Table 5. Band gap of some solids
Material	$E_g$ (eV)
SrY₂S₄	3.1
YFe₄P₁₂	0
Sr₂YNbO₆	3.9
Ir₃Si₅Y₂	0